It takes about 2.4 eV to lift an electron across the energy gap of AgSbO3 (ilmenite). For AgYSiS4, the energy gap is 3.18 eV. Consider Ag2In2SiSe6, which has an energy gap of about 1.68 eV. YbAgGe has an energy gap of 0 eV. It is a metal. AgBiSeO has an energy gap of 0.95 eV. AgNbO3 has an energy gap of around 2.8 eV.